What is the bandgap of BaIrO3? It is 0.15 eV.

Sn4Ir is a metal, with no bandgap.

Ta3Ir is a metal, with no bandgap.

The bandgap of CeIr2Si2 is 0 eV, as it is metallic.

For Ba3Ir4Ge16, the bandgap is zero.

What is the bandgap of IrAs2? It is around 1.0 eV.